Rb2Cr3As3
Band gap: 0 eV

YCrB4
Band gap: 0.2 eV

PbCrO4
Band gap: 2.3 eV

CrSb2
Band gap: 0.16 eV

HgCr2S4
Band gap: 1.4 eV

CrNbO4
Band gap: 2.39 eV